Bandgap
- Cu0.635Ga0.62Ge0.375S2: 2.29 eV
- MgGeP2: 2.0 eV
- Cs2CdGe3Se8: 2.49 eV
- Tl2CdGeSe4: 1.71 eV
- Li4GeS4: 4.13 eV
- Zn2GeO4: 4.68 eV